AuGa2
Band gap: 0 eV

CaAu5
Band gap: 0 eV

AuIn5Te8
Band gap: 0.77 eV

AuTeI
Band gap: 0.9 eV